For SrTaO₂N, $E_g$ = 2.1 eV.

What is the bandgap of Ba₂YTaO₆? It is 4.6 eV.